Experimental results

C7H22I7N3Pb2 (Cc, 250 K) by measurement -> unit cell 16.0 Å³ per atom